Some typical values of the band gap are 3.92 eV for Mg0.27Zn0.73O and 0.24 eV for Mg3Sb1.1Bi0.9.